Measured properties

NaMnH6C3S3N3O3 (P-3) by measurement -> unit cell a = 10.131 Å, c = 6.349 Å, 14.11 Å³ per atom
Mn2H2SO6 (C2/c) by measurement -> unit cell 10.66 Å³ per atom